{"formula": "NaMnO2 (C2/m)", "source": "experimental", "Néel temperature [K]": 45}